Strontium iron niobate (Sr2FeNbO6) is characterized by a gap of 2.06 eV.

Nb3P is metallic, so its gap is 0 eV.

Nb2Sn2O7 is a semiconductor. Its gap is 2.3 eV.

What is the gap of lanthanum niobate (LaNbO4)? It is approximately 4.35 eV.

Yttrium orthoniobate possesses a gap of 4.4 eV.

E_g(NbS2Cl2) = 1.89 eV.

Take the gap of holmium niobate (HoNbO4) to be 4.93 eV.

How wide is the gap in GaNb4Se8? It's 0.12 eV.

E_g(Pb3Nb2O8) = 2.72 eV.

Nb3Ag is a metal (E_g = 0 eV).